Cr5B3 is a metal, with no band gap. CrCl3 has a 3.0 eV band gap. The accepted value for the band gap of CuCrSnSe4 is about 0.5 eV. Cr2Ge2Te6 (E_g = 0.6 eV) is a semiconductor. How wide is the band gap in CrI3? It's 1.2 eV. The band gap in HgCr2S4 amounts to 1.4 eV. CrSi2 is a narrow-gap material whose band gap is around 0.35 eV. The band gap of CrB2 is 0 eV, as it is metallic. CrO3 has a band gap of around 2.0 eV. Bi2CrO6 (E_g = 2.05 eV) is a semiconductor.